Reported measurements

| compound | value [at.% Pt], measured |
|---|---|
| Nb (Im-3m, 2313 K): Approximate equilibrium solubility limit of Pt in bcc Nb at 2040 °C (the most Pt that the solid solution holds before a second phase forms) | 12 |